Laboratory data

Q: What unit cell has been measured for Gd2CuS2O12 (P21/c, 293 K)?
A: 13.33 Å³ per atom.

Q: What unit cell has been measured for SrMn(VO4)(OH) (P212121, adelite-descloizite type, orthorhombic, 300 K)?
A: a = 6.132 Å, b = 7.72 Å, c = 9.414 Å.

Task: give the experimental result for Eu6Mo10O39 (C2/c).
Answer: unit cell 14.86 Å³ per atom

Q: What unit cell has been measured for K5ThP3S12 (P21/c, 163 K)?
A: 26.44 Å³ per atom.

Task: give the experimental result for LaTi0.5Ni0.5O3 (Pnma).
Answer: unit cell a = 5.56 Å

Q: What unit cell has been measured for Cs2CuCl4 (Pnma, orthorhombic, Pnma setting, 0.3 K)?
A: a = 9.65 Å, b = 7.48 Å, c = 12.35 Å.

Task: give the experimental result for Ca2FeCuSO3 (P4/nmm, powder).
Answer: unit cell a = 3.827 Å, c = 14.948 Å

Q: What unit cell has been measured for Nb3.192Al0.808 (Pm-3n)?
A: a = 5.196 Å.

Task: give the experimental result for LaFeO3 (Pnma, 275 K).
Answer: unit cell a = 5.565 Å, b = 7.853 Å, c = 5.555 Å, 12.14 Å³ per atom

Q: What unit cell has been measured for Ru0.947Rh0.053 (P63/mmc)?
A: a = 2.705 Å, c = 4.283 Å.

Task: give the experimental result for MgP4 (P21/c).
Answer: unit cell 19.46 Å³ per atom

Task: give the experimental result for RbAuO2 (Cmcm).
Answer: unit cell a = 4.56 Å, b = 12.3 Å, c = 5.96 Å

Q: What unit cell has been measured for Cd2GaAgSe4 (Pmn21, powder)?
A: a = 8.405 Å, b = 7.193 Å, c = 6.843 Å.

Q: What unit cell has been measured for LuInPd2 (Fm-3m, powder)?
A: a = 6.635 Å.

Task: give the experimental result for H10C3IN (P21/m, 93 K).
Answer: unit cell 10.52 Å³ per atom

Q: What unit cell has been measured for Ca3BiN (Pm-3m, powder)?
A: a = 4.888 Å.

Q: What unit cell has been measured for Zr0.925Ti0.075O2 (P21/c, doped, monoclinic baddeleyite)?
A: a = 5.136 Å, c = 5.317 Å.

Q: What unit cell has been measured for AlCuO2 (R-3m, powder)?
A: a = 2.858 Å, c = 16.929 Å.

Task: give the experimental result for CdC6O2N10H6S (P-1, 293 K).
Answer: unit cell 12.39 Å³ per atom

Q: What unit cell has been measured for Ag2F (P-3m1)?
A: a = 2.977 Å, c = 5.688 Å, 14.56 Å³ per atom.

Task: give the experimental result for MnSeO4 (Pnma, powder).
Answer: unit cell a = 9.219 Å

Task: give the experimental result for NdSi2Ru2 (I4/mmm).
Answer: unit cell a = 4.18 Å, c = 9.731 Å, 17.00 Å³ per atom

Task: give the experimental result for Mg0.95Fe0.05SiO3 (Pnma, orthorhombic perovskite).
Answer: unit cell a = 4.785 Å, b = 4.93 Å, c = 6.902 Å

Q: What unit cell has been measured for LiVI2O8 (P21/c, 290 K)?
A: 13.16 Å³ per atom.

Q: What unit cell has been measured for CeH10C2Cl3O3 (P-1, 150 K)?
A: 12.31 Å³ per atom.

Q: What unit cell has been measured for Er5Rh2In4 (Pbam, polycrystal, 295 K)?
A: c = 3.565 Å.

Q: What unit cell has been measured for SrSi2Ag2 (I4/mmm)?
A: a = 4.38 Å, c = 10.48 Å, 20.11 Å³ per atom.

Q: What unit cell has been measured for Gd3Sn7 (Cmmm)?
A: a = 4.46 Å, b = 26.516 Å, c = 4.382 Å, 25.91 Å³ per atom.

Task: give the experimental result for H8C5O4 (P21/c, 170 K).
Answer: unit cell 9.87 Å³ per atom

Q: What unit cell has been measured for Ag2H8C6SN4O6 (P-1, 273 K)?
A: 10.87 Å³ per atom.

Task: give the experimental result for C6H7O3F (P212121, 150 K).
Answer: unit cell a = 5.759 Å, b = 6.22 Å, c = 16.298 Å, 8.59 Å³ per atom

Q: What unit cell has been measured for Co6W6C (Fd-3m)?
A: a = 10.897 Å.